| Material | Eg (eV) |
|---|---|
| CoAl | 0 |
| LiAlSe₂ | 3.6 |
| Al₂Y | 0 |
| BaAl₂O₄ | 5.8 |
| Ni₃Al | 0 |
| CdAl₂S₄ | 4.2 |
| Ar | 14.2 |
| RuAs₂ | 0.8 |
| As0.19P0.81 | 0.2 |
| LaOs₄As₁₂ | 0 |